- KCN (Pmmn, powder, 45 K): unit cell (experimental) c = 5.246 Å